As measured, Mn3Ge (P63/mmc, give or take 0.1, at 10 K, by polarised neutron diffraction, on a single crystal, for Mn) is found to have an ordered moment of 2.2 μB.

As measured, UPSe (P4/nmm, powder, for U, 4 K) is found to have an ordered moment of 1.35 μB.